Table 5. Bandgap of some solids
Material	Eg (eV)
ThSi2	0
RhTh	0
K2Cu2ThS4	2.17
ThC2	0
PtTh	0
AlTh2	0